composition	unit cell (lab-measured)
Cu2CoSnSe4 (I-42m, powder, stannite)	a = 5.677 Å, c = 11.332 Å
CaSiO3 (P21/c)	13.15 Å³ per atom
C7H7N2O2 (P-1, 298 K)	9.93 Å³ per atom
Mn2VAl (Fm-3m)	a = 5.897 Å